Reported measurements

C2NS2Cl3 (P212121, 193 K) was studied experimentally, and its unit cell equals a = 5.953 Å, b = 10.224 Å, c = 10.975 Å, 20.87 Å³ per atom.
LaH5C2PO7 (P-1, 120 K) was studied experimentally, and its unit cell equals 11.07 Å³ per atom.
SnH8C5SNCl3 (P-1, 293 K) was studied experimentally, and its unit cell equals 14.16 Å³ per atom.
Sb2P3H3O9 (P-1) was studied experimentally, and its unit cell equals 13.85 Å³ per atom.
AgAuF6 (R-3, powder, 299 K) was studied experimentally, and its unit cell equals a = 5.284 Å, c = 15.045 Å.
BaNaBi (P-62m) was studied experimentally, and its unit cell equals a = 8.591 Å, c = 5.091 Å.
As measured, CrGaFe2 (Fm-3m) is found to have a unit cell of a = 5.824 Å, 12.35 Å³ per atom.
As measured, Hf(MoO4)2 (Pmn21, powder, 295 K) is found to have a unit cell of a = 5.852 Å, b = 7.306 Å, c = 9.073 Å.
Cu0.68Ga0.64Ge0.35S2 (I-42d) was studied experimentally, and its unit cell equals c = 10.173 Å.
As measured, NH7CuC4O5 (P21/c, 223 K) is found to have a unit cell of 9.64 Å³ per atom.
Rb2NiF6 (Fm-3m) was studied experimentally, and its unit cell equals a = 8.462 Å, 16.83 Å³ per atom.
K2NiO2 (I4/mmm) was studied experimentally, and its unit cell equals a = 3.953 Å, c = 12.853 Å.